Values from experiment

[lab-measured] FePd3 (Pm-3m): Pd fraction x in L12-ordered Fe(PdxPt1-x)3 below which the induced moments on the Pd and Pt atoms vanish, that is, once more than half of the Pd in FePd3 is replaced by Pt: value = 0.5 Pd fraction of the Pd/Pt sites